Table 8. Band gap of some solids
Material	$E_g$ (eV)
Cs2AgBr2I	3.53
SrIBr	5.7